Band gap
- RhSc: 0 eV
- TiRh: 0 eV
- LaRhSb: 0 eV
- Hf₂Rh: 0 eV
- GdRh₃B: 0 eV
- RhSe₃: 0.7 eV